ZnCr2Se4 is characterized by a forbidden gap of 1.28 eV. For Bi2FeCrO6, $E_g$ = 1.5 eV. For MnCr2O4, the forbidden gap is 2.5 eV. Cs2Cr3As3 is a metallic conductor, and has no forbidden gap. SrCrO4 is a semiconductor with a forbidden gap of around 2.44 eV. What is the forbidden gap of CrSiTe3? It is 0.4 eV.